The valence and conduction bands of lithium iridate are separated by approximately 0.34 eV. Ir2La is metallic, so its energy gap is 0 eV.